Experimental results

According to lab measurements, Cd2P3I (C2/c) has a unit cell of a = 8.24 Å, b = 9.33 Å, c = 7.52 Å.
In the laboratory, TcCl4 (Pbca) shows a unit cell of a = 6.03 Å, b = 11.65 Å, c = 14.06 Å, 24.7 Å³ per atom.
According to lab measurements, GdMn2O5 (Pbam, orthorhombic Pbam, 300 K) has a unit cell of a = 7.36 Å, b = 8.54 Å.
In the laboratory, BaCaMg4Sb4 (P-3m1) shows a unit cell of a = 4.7 Å.
According to lab measurements, CuH8C6IN2 (P21/c, 293 K) has a unit cell of 12.0 Å³ per atom.
According to lab measurements, Pr4Te3N2 (Pnma) has a unit cell of a = 7.35 Å, b = 11.64 Å, c = 11.4 Å.
In the laboratory, Sr3In2P4 (Pnnm) shows a unit cell of b = 16.32 Å.
In the laboratory, Fe0.44Co0.56Ga3 (P42/mnm) shows a unit cell of a = 6.26 Å, c = 6.49 Å.
In the laboratory, TbSb (Fm-3m) shows a unit cell of a = 6.18 Å, 29.5 Å³ per atom.
In the laboratory, H4C6BrNO2 (P21/c, 150 K) shows a unit cell of 11.8 Å³ per atom.
According to lab measurements, C22H32S4 (P-1, 293.2 K) has a unit cell of a = 6.48 Å, b = 14.67 Å, c = 6.14 Å.
In the laboratory, CaMnP2O7 (P-1) shows a unit cell of a = 6.56 Å, b = 6.6 Å, c = 6.61 Å.
In the laboratory, CHNS (P-1, 173 K) shows a unit cell of 13.5 Å³ per atom.
In the laboratory, Cr3Pt (Pm-3n) shows a unit cell of a = 4.71 Å, 13.1 Å³ per atom.
According to lab measurements, ReSi2 (I4/mmm) has a unit cell of a = 3.14 Å, c = 7.68 Å, 12.6 Å³ per atom.
In the laboratory, GdH2ClO2 (P21/m, 293 K) shows a unit cell of 12.2 Å³ per atom.
According to lab measurements, C8H9NO3 (P21, 193 K) has a unit cell of 9.6 Å³ per atom.
In the laboratory, Ag2H5C5SNCl2 (P21/c, 293 K) shows a unit cell of 13.4 Å³ per atom.
In the laboratory, Th2Co7 (P63/mmc) shows a unit cell of a = 5.03 Å, c = 24.62 Å, 15.0 Å³ per atom.
According to lab measurements, BaTe (Fm-3m, powder) has a unit cell of a = 6.99 Å.
In the laboratory, NdSnPt (Pnma, powder) shows a unit cell of a = 7.37 Å, b = 4.6 Å, c = 8 Å.
In the laboratory, HgVO3 (P-1) shows a unit cell of a = 3.59 Å, b = 4.75 Å, c = 8.59 Å.
According to lab measurements, Ni0.194Au0.806 (Fm-3m, nanostructure) has a unit cell of a = 3.98 Å.
In the laboratory, YbBO3 (C2/c, powder) shows a unit cell of a = 11.2 Å, b = 6.47 Å, c = 9.49 Å.
In the laboratory, CaP2H4O8 (P-1) shows a unit cell of 10.1 Å³ per atom.
In the laboratory, Ca3Mn2O7 (Cmc21, 298 K) shows a unit cell of a = 19.42 Å, b = 5.24 Å, c = 5.23 Å, 11.1 Å³ per atom.
In the laboratory, C12H12Cl4CuN2 (P-1, 165 K) shows a unit cell of a = 8.51 Å, b = 8.68 Å, c = 11.71 Å.
In the laboratory, C4H8O5N2 (Pnma, 230 K) shows a unit cell of a = 12.76 Å, b = 6.17 Å, c = 8.88 Å, 9.2 Å³ per atom.
In the laboratory, CaFe1.12Co0.88Ge2 (I4/mmm) shows a unit cell of a = 4 Å, c = 10.5 Å.
In the laboratory, NaAuF6 (R-3, powder) shows a unit cell of a = 5.24 Å, c = 15.04 Å.
According to lab measurements, La10Se14O (I41/acd, 293 K) has a unit cell of a = 15.92 Å, c = 21.06 Å, 26.7 Å³ per atom.
According to lab measurements, Sc4AlN5 (Fm-3m) has a unit cell of a = 4.41 Å.